Table 5. Gap of some solids
Material	Eg (eV)
LiGaSiS4	4.11
Li2MnSn3S8	1.28